Some typical values of the band gap are 0 eV for Al2La, 0 eV for CeAl3, 0 eV for CeRhAl4Si2, 0 eV for CeAlPd, 0 eV for AlNb2, 0 eV for V2AlC, 0 eV for Ti3AlC2, 4.0 eV for SrSn0.8Al0.2O3, 0 eV for V3Al and 0 eV for UAl2.